It takes 2.0 eV to lift an electron across the forbidden gap of CuSe3Br. Cu3TaSe4's forbidden gap is 2.35 eV. It takes around 1.65 eV to lift an electron across the forbidden gap of CuBiS2. Y0.667Cu3Ti4O12 has a wider forbidden gap (1.8 eV) than CuP2 (1.55 eV). The forbidden gap of CuZr2 is 0 eV, as it is metallic. The forbidden gap is 3.47 eV in Cu6Ge6O18, against 0.4 eV in BiCuTeO. The valence and conduction bands of Cu3TaS4 are separated by about 2.75 eV. Hf3Fe(CuS4)2 is characterized by a forbidden gap of about 0.22 eV.